YNi₄B has a band gap of 0 eV. It is a metal. YbNi₄As₂ is a metal, with no band gap. The band gap of CeNi₂B₂C is 0 eV, as it is metallic. TlNi₂S₂ is a metallic conductor, and has no band gap. Ne is known to have a band gap of approximately 21.58 eV. What is the band gap of RbNdTa₂O₇? It is around 4.54 eV.